Some typical values of the band gap are 10.9 eV for RbCaF₃, 0.26 eV for CaMgSi, 0 eV for CaNi₂ and 0 eV for Ca₂Cu₆P₅.